Measured properties

Researchers measured SrB6H8O14 (P21/c) and found that its unit cell is 9.3 Å³ per atom.

Researchers measured TlSbSe2 (Cmmm) and found that its unit cell is a = 4.18 Å, b = 12 Å, c = 4.5 Å, 28.2 Å³ per atom.

When C3H2N2 (P-1, 293 K) is measured, the unit cell is 12.6 Å³ per atom.

Researchers measured Ni0.97Mo0.03 (Fm-3m) and found that its unit cell is a = 3.54 Å.

When Cs5PuCl8O6 (P21, 173 K) is measured, the unit cell is 31.2 Å³ per atom.

Researchers measured NbP (I41md, powder, non-centrosymmetric tetragonal, 300 K) and found that its unit cell is a = 3.33 Å, c = 11.38 Å.

Researchers measured CoSi (P213, cubic chiral B20 (FeSi type), 300 K) and found that its unit cell is a = 4.44 Å.

Researchers measured HgH2C2I2N (P-1, 293 K) and found that its unit cell is 22.3 Å³ per atom.

When Ca0.88Y0.12F2.12 (Fm-3m, 293 K) is measured, the unit cell is a = 5.49 Å.

Researchers measured Sr5V3ClO12 (P63/m) and found that its unit cell is a = 10.21 Å, c = 7.31 Å, 15.7 Å³ per atom.

Researchers measured YIrSn (Pnma, powder) and found that its unit cell is a = 6.94 Å, b = 4.52 Å, c = 7.97 Å.

When BaCe0.6Y0.3In0.1O2.8 (Pnma, ceramic, orthorhombic perovskite, Pmcn setting) is measured, the unit cell is a = 6.15 Å, c = 6.15 Å.

Researchers measured Cs4Ru2Cl10O (Pbca, 293 K) and found that its unit cell is a = 11.75 Å, b = 13.92 Å, c = 12.5 Å, 30.1 Å³ per atom.

Researchers measured CsPbCl3 (Pnma, powder, 295 K) and found that its unit cell is a = 7.9 Å, b = 11.25 Å, c = 7.9 Å.

Researchers measured ZrCo (Pm-3m) and found that its unit cell is a = 3.19 Å, 16.3 Å³ per atom.

Researchers measured SrPdMg2 (Cmcm) and found that its unit cell is b = 11.3 Å.

Researchers measured KC3O3N9H4 (P-1, 200 K) and found that its unit cell is 11.7 Å³ per atom.

Researchers measured YIO (P4/nmm) and found that its unit cell is c = 9.2 Å.

Researchers measured H7C6BrNCl (Pca21, 200 K) and found that its unit cell is a = 16.16 Å, b = 5.6 Å, c = 8.45 Å, 11.9 Å³ per atom.

Researchers measured Sr4Mn3O10 (Cmce, 293 K) and found that its unit cell is a = 5.48 Å, b = 12.47 Å, c = 12.53 Å, 12.6 Å³ per atom.

Researchers measured Na4MoS3O14 (P212121, 120 K) and found that its unit cell is a = 8.47 Å, b = 9.29 Å, c = 15.1 Å, 13.5 Å³ per atom.

Researchers measured LaMgB5O10 (P21/c) and found that its unit cell is 9.4 Å³ per atom.

When LaInO3 (Pnma, orthorhombic perovskite, b, setting) is measured, the unit cell is b = 5.94 Å.

When Ti4Bi2O11 (C2/m) is measured, the unit cell is 12.2 Å³ per atom.